Pb7Sb8S19 is a semiconductor whose bandgap is 1.4 eV. Ca5In2Sb6 is known to have a bandgap of 0.64 eV. The bandgap is 1.68 eV in HgSb4S8, against 0.82 eV in trimagnesium diantimonide (Mg3Sb2). The conduction band of gallium antimonide (GaSb) lies approximately 0.7 eV above its valence band. The conduction band of Pb5Sb8S17 lies around 1.5 eV above its valence band. The accepted value for the bandgap of KSb is 0.9 eV. BaFe4Sb12 is a metal (E_g = 0 eV). Gd4Sb3 is metallic, so its bandgap is 0 eV. With a bandgap of approximately 2.47 eV, Cs3Bi1.2Sb0.8Br9 is a semiconductor.